BaAu1.1Ge2.9 (I4mm) by measurement -> unit cell a = 4.615 Å, c = 10.492 Å
ZrTe5 (Cmcm, orthorhombic Cmcm) by measurement -> unit cell b = 14.5 Å, c = 13.78 Å
Cs2NaInCl6 (Fm-3m, powder) by measurement -> unit cell a = 10.536 Å
Na3TiP3NO9 (P213, 298 K) by measurement -> unit cell a = 9.498 Å, 12.60 Å³ per atom